La₄Ge₃S₆O₆ is a wide-gap material whose band gap is around 3.67 eV.

Ba₃In₂Cu₂S₂O₅ is known to have a band gap of approximately 1.77 eV.

Sr0.97La0.03TiO3 possesses a band gap of approximately 3.12 eV.

ZnFe₄CoO₈ is a semiconductor. Its band gap is 1.31 eV.

With a band gap of about 3.8 eV, BaZn(SeO₃)₂ is a wide-gap material.

Another example is bismuth manganese trioxide (BiMnO₃), with a band gap of 0.9 eV.